Experimental results

## Mo (Im-3m, film, 293 K): In-plane room-temperature resistivity of a 50 nm thick epitaxial W(001)/Mo(001) stack with bilayer period 50 nm (2 layers, the longest period of a series in which resistivity rises as the period shrinks)
Measured results
value: 7.1 uOhm cm

## Ti (P63/mmc, 1180 K): Electrical resistivity of Ti after the change from hcp to bcc (beta), at 1180 K, just above the 1166 K transformation (the hcp phase has 161.8 uOhm cm at 1160 K); room-temperature dimensions used
Measured results
value: 147 uOhm cm